| Material | E_g (eV) |
|---|---|
| scandium bromide | 3.5 |
| InSb₂Se₄Br | 1.35 |
| BiOBr0.125I0.875 | 1.75 |
| Rb₃Bi₂Br₉ | 2.62 |
| triniobium octabromide (Nb₃Br₈) | 0.37 |
| Cs2SnCl5.11Br0.89 | 4.42 |
| CsPb2Cl3.57Br1.43 | 4.1 |
| Cs2SnCl5.77Br0.23 | 4.63 |
| cesium hexabromotellurate (Cs₂TeBr₆) | 2.2 |
| Cs2SnCl4.25Br1.75 | 3.77 |